Take the gap of CdGeAs2 to be about 0.53 eV.

Cd4P2Cl3's gap is around 2.21 eV.

The gap in CdIn2Se4 (α) amounts to 1.51 eV.

With a gap of about 3.3 eV, Ba2CdTeO6 is a wide-gap material.

How wide is the gap in Cu2CdGeS4? It's approximately 2.05 eV.

Cd(LuS2)2 is a semiconductor. Its gap is approximately 2.5 eV.

Consider Cd0.908Zn0.092Te, which has a gap of 1.56 eV.

For Cu1.85Zn0.66Cd0.44SnS4.1, E_g = 1.41 eV.

Cd0.277Hg0.723Te is characterized by a gap of around 0.2 eV.

Take the gap of Hg0.316Cd0.684Se to be 1.03 eV.